## LiNbO3 (R3c): Peak wavelength of the lowest spin-allowed crystal-field absorption band (4A2 to 4T2) of dilute Cr3+ on the Nb site of LiNbO3, in crystals co-doped with over 4.5% Mg to put Cr on that site; for Cr3+ on the Li site the band peaks at 654 nm
Experimental results
value: 715 nm

## ZrCu (Pm-3m): Lattice constant c of the monoclinic Cm martensite (16-atom cell, unique axis b) formed by quenching CsCl-type CuZr
Experimental results
value: 0.5311 nm

## SnO2 (Pa-3, powder): Lattice constant a of the orthorhombic alpha-PbO2-type (Pbcn) polymorph of SnO2 at ambient pressure. Absolute value, not a change from Pa-3
Experimental results
value: 0.4714 nm

## ZrO2 (P21/c, powder): Approximate centre wavelength of the strong absorption band that V adds below the host's absorption edge in monoclinic Zr1-xVxO2, x = 0.015 to 0.1 (a band maximum, not a band gap)
Experimental results
value: 400 nm

## BaBrF (P4/nmm): Peak wavelength of the optical absorption band, inside the band gap, of the F(F-) centre (a fluorine vacancy holding one electron, neutral) in BaFBr, for light polarised parallel to c (the peak is at 470 nm for light polarised perpendicular to c)
Experimental results
value: 520 nm

## Al (Fm-3m, film): Individual layer thickness at or below which the Ti layers turn from hcp to fcc in sputtered, highly textured Al/Ti multilayers (layers of 1 to 90 nm studied)
Experimental results
value: 4.5 nm

## Cs2WCl6 (Fm-3m, powder): Approximate wavelength of the lowest-energy d–d absorption maximum (a peak, not an edge) with 18% of the Cl in Cs2WCl6 replaced by O (Cs2WO1.08Cl4.92); oxygen-free Cs2WCl6 has its lowest-energy reported maximum at 440 nm
Experimental results
value: 800 nm

## FeCo2Si (Fm-3m, film, (110) face): Magnetically dead thickness assigned to the top interface of epitaxial Co2FeSi(110) films on sapphire, out of 0.8 nm in all at room temperature; a positive value is the thickness of film whose moment is lost, so the mean moment falls as the film is thinned
Experimental results
value: 0.15 nm

## Ba3Y4O9 (R3, powder): Peak wavelength of the O2- to Eu3+ charge-transfer band (valence-band electron into the empty Eu 4f level) in the excitation spectrum of Ba3Y4O9 with Eu on 5% of the Y sites (one value given for the 1-9% series)
Experimental results
value: 258 nm

## KI (Fm-3m, 80 K): Peak wavelength of the D absorption band (attributed to electron transfer from I- to Pb2+) in Pb2+-doped KI single crystals at 80 K
Experimental results
value: 225 nm

## Cu3SbS4 (I-42m, polycrystal): Lattice constant c of Cu3SbS4 after Ge doping on the Sb site: it falls from 1.0744 nm to this value across the series Cu3Sb1-yGeyS4, y from 0 to 0.1 (the constant itself, not the change; the exact y of each end value is not stated)
Experimental results
value: 1.0719 nm

## TiAl (P4/mmm): Basal edge a of the four-atom face-centred L1_0 cell (sqrt(2) times the primitive a) of TiAl with 13.4 at.% Zr and 46.7 at.% Al; Zr-free TiAl has 0.4000 nm
Experimental results
value: 0.41051 nm